| Compound | Band gap (eV) |
|---|---|
| KCa2Fe4As4F2 | 0 |
| Ca2CdAs2 | 1.0 |
| Ca2ZnN2 | 1.6 |
| CaIrO3 | 0.34 |
| CaSnN2 | 2.3 |
| CaGa2S4 | 4.2 |